{"formula": "NaCl (Fm-3m, 298 K): relative change of the thermal conductivity per GPa of pressure (positive for a rise), near ambient pressure, from measurements up to 1.7 GPa at about 298 K", "source": "lab-measured", "value [%/GPa]": 27}
{"formula": "LiBr (Fm-3m, 298 K): Relative rise of the thermal conductivity of rock-salt LiBr with pressure, d ln(kappa)/dP, at about 298 K, from measurements up to 2 GPa (positive means that it conducts heat better when compressed)", "source": "lab-measured", "value [%/GPa]": 28.9}
{"formula": "MgO (Fm-3m, polycrystal, 298 K): relative change of the thermal conductivity per GPa of pressure (positive for a rise), near ambient pressure, from measurements up to 5 GPa at about 298 K", "source": "lab-measured", "value [%/GPa]": 4.7}
{"formula": "NbSe2 (P63/mmc, along c, 3.5 K): Linear compressibility -dln(c)/dP of the c axis of 2H-NbSe2 under hydrostatic pressure below 4.6 GPa at 3.5 K (charge-density-wave state); positive means c shrinks", "source": "lab-measured", "value [%/GPa]": 0.97}
{"formula": "CsCl (Pm-3m, 298 K): relative change of the thermal conductivity per GPa of pressure (positive for a rise), near ambient pressure, from measurements up to 1.7 GPa at about 298 K", "source": "lab-measured", "value [%/GPa]": 41}